Experiments find that ScGa3 (Pm-3m, give or take 0.2, by magnetisation, heat capacity and resistivity, on a single crystal) has a superconducting temperature of 2.1 K.

Experiments find that TlBi2 (P6/mmm, by resistivity, magnetisation and heat capacity, on a polycrystal) has a superconducting temperature of 6.2 K.

Experiment gives Li2Pt3B (P4332, by ac susceptibility, on a powder) a superconducting temperature of 2.68 K.

Experiment gives SrIr2 (Fd-3m, by heat capacity, on a polycrystal) a superconducting temperature of 6.07 K.